{"formula": "Bi6P4PbO20 (P-1)", "source": "measured", "unit cell": "13.73 Å³ per atom"}
{"formula": "RbMnSb (P4/nmm, powder, 9.9 K)", "source": "measured", "unit cell": "c = 8.45 Å"}
{"formula": "YAl2.997Cr0.003B4O12 (R32, 300 K)", "source": "measured", "unit cell": "a = 9.282 Å"}
{"formula": "Ag2O (Pn-3m)", "source": "measured", "unit cell": "a = 4.718 Å, 17.50 Å³ per atom"}
{"formula": "CuMn3As2 (Pnma)", "source": "measured", "unit cell": "a = 13.067 Å, b = 3.817 Å, c = 7.319 Å"}
{"formula": "LuCr(BO3)2 (R-3, powder, dolomite-type, hexagonal setting, 300 K)", "source": "measured", "unit cell": "a = 4.744 Å, c = 15.347 Å"}
{"formula": "TbH20C4N8Cl3O6 (Fdd2, 293 K)", "source": "measured", "unit cell": "a = 9.261 Å, b = 29.425 Å, c = 13.69 Å, 11.10 Å³ per atom"}
{"formula": "BaH2 (Pnma, powder, orthorhombic cotunnite-type, Pnma setting, 298 K)", "source": "measured", "unit cell": "a = 6.782 Å, b = 4.16 Å, c = 7.843 Å"}
{"formula": "MnSbSe2Br (Pbam)", "source": "measured", "unit cell": "a = 10.046 Å, b = 25.994 Å, c = 3.969 Å"}
{"formula": "C24H15ClO12S8 (P-1, 150 K)", "source": "measured", "unit cell": "a = 7.181 Å, b = 9.808 Å, c = 10.851 Å"}
{"formula": "CH (C2/c, 296 K)", "source": "measured", "unit cell": "9.01 Å³ per atom"}
{"formula": "GdAl2Pt5 (I4/mmm, polycrystal)", "source": "measured", "unit cell": "a = 4.093 Å, c = 15.011 Å"}